Table 8. Band gap of some solids
Material	$E_g$ (eV)
InTlSnS₄	1.8
SrIn₂O₄	3.6
Ga0.4In1.6Se3	2.04
EuPdIn	0
In0.93Ga0.07As	0.48
Ca₂InSbO₆	4.5
InI₃ (P21/c)	2.71
CuInGeSe₄	1.26
CdIn₂S₄	2.28
LuIn₃	0